LuAl3 is a metal (E_g = 0 eV). AgLu(MoO4)2 possesses a band gap of 3.08 eV. LuPd3 has no band gap: it is a metal. The band gap of LuVO4 is around 3.8 eV.